Values from experiment

- GaAs (F-43m, 4.2 K): Photon energy at 4.2 K of the lower of the two strain-split donor-bound exciton lines of GaAs under biaxial tension in the (111) plane (about 3.9 kbar, inferred from the splitting); tension moves the emission below that of unstrained GaAs, and the upper line is at 1.493 eV: value (lab-measured) 1.474 eV
- LiNbO3 (R3c): Indirect band gap of In-doped LiNbO3, the same at all In contents studied up to 4 mol%, up from 3.6 eV in undoped LiNbO3 (In thought to sit on Li sites): value (lab-measured) 3.8 eV
- PbS (Fm-3m, nanostructure, 78 K): Energy of the weak Bi-induced sub-gap absorption feature below the first exciton (positive = below it) in PbS quantum dots doped during synthesis with 4% Bi:Pb in the precursor (about 1.4 times that by ICP-OES), at 78 K, approximate: value (lab-measured) 0.35 eV
- ZnGeN2 (Pna21, film): Bowing parameter b of the measured optical gap of ZnSnxGe1-xN2 over x = 0 to 1, in Eg(x) = x Eg(ZnSnN2) + (1-x) Eg(ZnGeN2) - b x(1-x); positive means below the straight line. The gap falls from 3.1 eV to 2.0 eV as Sn replaces all the Ge: value (lab-measured) 0.29 eV
- Al2GaN3 (P63mc, film, 300 K): Photon energy (approximate) of the room-temperature luminescence peak assigned to an electron falling from the triply positive nitrogen vacancy to a neutral Mg acceptor in Mg-doped Al0.7Ga0.3N. It is an optical transition energy, not a formation energy: value (lab-measured) 4.2 eV
- BN (P63/mmc, 6 K): Optical gap (lowest, indirect exciton) of BN after the change from AA' stacking (P63/mmc) to Bernal AB stacking (P-6m2); that of AA' hBN is 5.955 eV (6 K): value (lab-measured) 6.029 eV
- Au (Fm-3m): Approximate depth below the Fermi level of the shallowest of three weak Fe-induced features (the others lie at 4-5.5 and 7.3 eV), tentatively assigned to Fe majority-spin 3d states hybridised with the Au 5d band, in Au with 10 at.% Fe (positive = below the Fermi level): value (lab-measured) 2.3 eV
- GaN (P63mc): Photon energy at the peak of the green luminescence band that dilute Ca on the Ga site adds to unstrained GaN, for transitions from the conduction band to the Ca acceptor level: value (lab-measured) 2.49 eV
- GaAs (F-43m): Energy of the Ge acceptor level (Ge on an As site) above the valence band edge in p-type GaAs, from the temperature dependence of the Hall coefficient: value (lab-measured) 0.035 eV
- Ba(CdP)2 (P-3m1, powder, 298 K): Photon energy of the weak defect-related photoluminescence peak of undoped BaCd2P2 at 298 K, lying below the band-to-band peak at 1.46 eV. It is put down to a probable shallow defect level; the source identifies neither the defect nor its concentration: value (lab-measured) 1.27 eV
- LiInSe2 (Pna21): Hole-trap level above the valence-band maximum (Ev + 0.64 ± 0.10 eV) in a neutron-irradiated crystal, tentatively assigned to the (−/2−) acceptor transition of the Li-on-In antisite: value (lab-measured) 0.64 eV
- PbO (Pbcm, film): Band gap of tetragonal P4/nmm PbO (litharge). Orthorhombic Pbcm PbO (massicot) gives 2.6 eV in the same study, so the gap narrows on going from Pbcm to P4/nmm: value (lab-measured) 2 eV